## PrMg3 (Fm-3m, down to 0.54 K, from the specific heat, on a single crystal)
Experimental results
magnetic order: none

## PrNi5 (P6/mmm, a Van Vleck paramagnet)
Experimental results
magnetic order: none